$E_g$(ThSeO) = 1.65 eV. Take the band gap of tungsten dioxydichloride (WO2Cl2) to be 2.8 eV. With a band gap of 2.24 eV, Bi4Cl3IO4 is a semiconductor. For Ca2.5Sr0.5Ti2O7, the band gap is around 3.9 eV. The band gap of LaOCuS is approximately 3.1 eV. $E_g$(Ca3Fe2Cl2O5) = 2.08 eV.